Gap
- SiBiTe3: 0.25 eV
- CuBaSiTe3: 1.65 eV
- Pb0.8Sn0.2Te: 0.2 eV
- CaTe: 4.1 eV